Pb7Bi4Se13 (Eg = 0.29 eV) is a narrow-gap material. EuFBiS2 has a bandgap of 0 eV. It is a metal. For Ca3Pd4Bi8, the bandgap is zero. Bi6Tl3 is a metal (Eg = 0 eV).